| Material | Band gap (eV) |
|---|---|
| ZnSiP2 | 2.1 |
| SmHfO2N | 2.85 |
| SmTe | 0.63 |
| SmZnAsO | 1.9 |